| Material | Band gap (eV) |
|---|---|
| ScPdSb | 0.23 |
| YPdBi | 0.1 |
| LaPd3 | 0 |
| Pd | 0 |
| PdSSe | 0.65 |
| LuPd2Si2 | 0 |